The band gap in Na2Zn2S3 amounts to about 3.6 eV. Ce6Si4S17 is a semiconductor with a band gap of 2.56 eV.